What is the band gap of NbRh? It has none, as it is a metal.

Pr₂Rh₃Ge₅ is metallic, so its band gap is 0 eV.

Another example is AgRhO₂, with a band gap of 1.7 eV.

Bi₄Rh has a band gap of 0 eV. It is a metal.

CeRh₂Si₂ is a metal, with no band gap.

Sc₆RhTe₂ is metallic, so its band gap is 0 eV.

Rhodium diphosphide (Eg = 1.0 eV) is a semiconductor.

LaRhSi₃ is a metal, with no band gap.

For LaRh₃B, the band gap is zero.

CeB₂Rh₂C is a metal, with no band gap.